Band gap
- NaBrO₃: 4.85 eV
- V₆O₁₃: 0.12 eV
- Bi₃TiNbO₉: 3.1 eV
- K₂V₃O₈: 0.5 eV